Reported measurements

Q: What unit cell has been measured for NaClO2 (C2/c)?
A: b = 6.442 Å.

Q: What unit cell has been measured for Dy2FeCoO6 (Pnma)?
A: a = 5.505 Å, b = 7.504 Å, c = 5.239 Å.

Task: give the experimental result for Rb2Zn5Sb4 (Cmcm, 200 K).
Answer: unit cell a = 12.398 Å, b = 7.552 Å, c = 12.451 Å, 26.49 Å³ per atom

Task: give the experimental result for NdNiSn (Pnma, polycrystal).
Answer: unit cell c = 7.69 Å

Task: give the experimental result for PrCuMo2O8 (Pbca).
Answer: unit cell a = 9.892 Å, b = 14.829 Å, c = 10.411 Å, 15.91 Å³ per atom

Q: What unit cell has been measured for K3TaO8 (I-42m, powder)?
A: a = 6.8 Å.

Q: What unit cell has been measured for RbUO3Cl (P21/m, 296 K)?
A: a = 7.36 Å, b = 4.113 Å, c = 8.556 Å.

Task: give the experimental result for CeNi2Ge2 (I4/mmm).
Answer: unit cell a = 4.154 Å, c = 9.851 Å

Q: What unit cell has been measured for TbSi2Ni2 (I4/mmm)?
A: a = 3.958 Å, c = 9.54 Å, 14.95 Å³ per atom.

Q: What unit cell has been measured for Ag0.938Pd0.062 (Fm-3m, 250 nm)?
A: a = 4.078 Å.

Task: give the experimental result for GaMo3 (Pm-3n, 30 K).
Answer: unit cell a = 4.939 Å, 15.06 Å³ per atom

Task: give the experimental result for Os (P63/mmc).
Answer: unit cell a = 2.735 Å, c = 4.319 Å, 13.99 Å³ per atom

Q: What unit cell has been measured for Be0.08Zn0.92O (P63mc, film)?
A: c = 5.123 Å.

Q: What unit cell has been measured for Hg0.96Fe0.04Se (F-43m)?
A: a = 6.068 Å.

Q: What unit cell has been measured for La3Pr(CoP)8 (I4/mmm, 295 K)?
A: a = 3.826 Å, c = 10.903 Å.

Q: What unit cell has been measured for V0.87CoSb (F-43m)?
A: a = 5.804 Å.